KSc(SeO3)2 is an insulator with a bandgap of about 5.4 eV.

AgGaSiSe4 is a semiconductor. Its bandgap is 2.63 eV.

ZnSe0.5Te0.5 has a bandgap of 2.3 eV.

Barium monoselenide (BaSe) is characterized by a bandgap of 3.7 eV.

Going from Cu2I2Se6 to CsCuPSe3, the bandgap rises from 1.95 eV to 2.44 eV.

Cd0.45Mg0.55Se exhibits a bandgap of 2.82 eV.

LaS0.108Se0.892F's bandgap is approximately 2.23 eV.

Cs2HgSe2(H2O)2 possesses a bandgap of about 2.4 eV.

$E_g$(Sn2SbSe2I3) = 1.22 eV.